For Sr2GaO3CuS, $E_g$ = 2.43 eV.

It takes approximately 1.54 eV to lift an electron across the band gap of HfS0.8Se1.2.

FeTa3S6 is a metal ($E_g$ = 0 eV).

With a band gap of 1.35 eV, Li2NiSn3S8 is a semiconductor.

LaS3Y is a semiconductor whose band gap is about 2.0 eV.

NbS3 (P21/m) is a narrow-gap material whose band gap is around 0.38 eV.

CuBiSCl2 is characterized by a band gap of 1.44 eV.

For BaZrS3, $E_g$ = 1.81 eV.

For KEuGeS4, the band gap is 1.71 eV.

KMo6S8 is a metal, with no band gap.